Some typical values of the forbidden gap are 0 eV for europium (Eu), 0 eV for EuAuIn, 0.5 eV for Eu3In2P4, 4.3 eV for dieuropium trioxide (Eu2O3), 1.12 eV for europium monoxide (EuO), 0 eV for EuNi2P4, 2.9 eV for cesium europium tribromide, 0 eV for EuPd2Sb2, 1.09 eV for EuZrS3 and 0 eV for EuIr2.